For UCo2, the bandgap is zero.

U2SnRh2 is a metal, with no bandgap.